Metallic lead (Pb) is a metal, with no band gap.

Ag2PbGeS4's band gap is around 1.68 eV.

Cs2PbI2Cl2 has a band gap of about 3.04 eV.

The valence and conduction bands of CuLaPbS3 are separated by around 1.5 eV.

PbTaSe2 is a metal, with no band gap.

For lead monoselenide, the band gap is approximately 0.27 eV.